Values from experiment

In the laboratory, K2NiH8C2O10 (P21/c, 293 K) shows a unit cell of 10.17 Å³ per atom.

In the laboratory, ZnP2H12C4O14 (P-1, 300 K) shows a unit cell of 9.63 Å³ per atom.